Gap
- NdZnAsO: 1.9 eV
- NdMo6S8: 0 eV